{"formula": "Si (Fd-3m, film, 4.2 K): Wavelength of the no-phonon band-edge exciton emission (excitonic gap) of relaxed Si1-xGex at nominal Ge fraction x = 0.50, at 4.2 K; a longer wavelength means a narrower gap", "source": "measured", "value [A]": 12360}
{"formula": "Ba5Nb4O15 (P-3m1, powder): Lattice constant a with a nominal 1 mol% Zr substituted for Nb; larger than the 5.7962 A of the undoped sample made the same way", "source": "measured", "value [A]": 5.805}
{"formula": "P2W (C2/m, Cmc21 setting): Lattice constant c of the orthorhombic Cmc21 polymorph (beta-WP2), the alternative to monoclinic C2/m alpha-WP2; absolute value in the standard Cmc21 setting, not a difference", "source": "measured", "value [A]": 4.9732}
{"formula": "MnTe (P63/mmc, powder, 250 K): Lattice constant a of antiferromagnetic MnTe at 250 K under 1 GPa hydrostatic pressure: 4.112 A, down from 4.139 A at ambient pressure and 250 K", "source": "measured", "value [A]": 4.112}
{"formula": "Al5Mo (P321): Lattice constant c of the trigonal intermediate-temperature form of MoAl5 (10 formula units per cell; reported in P3, with published coordinates of P321 symmetry)", "source": "measured", "value [A]": 43.98}
{"formula": "Li (Fm-3m, 78 K): Lattice constant a of the low-temperature close-packed phase of Li indexed as hcp (P6_3/mmc; later identified as mainly 9R) at 78 K and ambient pressure", "source": "measured", "value [A]": 3.111}
{"formula": "AlN (P63mc, film): Out-of-plane lattice constant c of wurtzite Al(1-x)Sc(x)N, which stays at this value within 0.005 angstrom as the Sc fraction x on the Al site rises in epitaxial layers (x up to 0.20)", "source": "measured", "value [A]": 4.989}
{"formula": "Sr(MnAs)2 (P-3m1, 5 K): Lattice constant a (P-3m1 cell) of SrMn2As2 at 5 K, in the collinear antiferromagnetic state with spins antiparallel from one Mn plane to the next; the value itself, not a change; uncertainty 0.01 A", "source": "measured", "value [A]": 4.29}
{"formula": "LaNbO4 (C2/c): Shorter of the two cell edges normal to the unique axis, in the body-centred I2/a cell, at 1.55 GPa hydrostatic pressure, down from 5.2030 A at room pressure", "source": "measured", "value [A]": 5.1756}
{"formula": "NiAs (P63/mmc): Lattice constant b of the orthorhombic Cmc21 superstructure of NiAs at room temperature (sqrt(3) times a of the hexagonal P63/mmc subcell)", "source": "measured", "value [A]": 6.2682}
{"formula": "SiC (F-43m, powder): Cubic lattice constant of rocksalt SiC at 62.4 GPa and room temperature, against 4.06 A for zinc-blende SiC in the same diffraction pattern", "source": "measured", "value [A]": 3.831}
{"formula": "GaN (P63mc, film): Length of the axial Sc-N bond (along c) in wurtzite ScxGa1-xN at x = 0.059; the matching Ga-N bond in pure GaN is 1.960 A", "source": "measured", "value [A]": 2.08}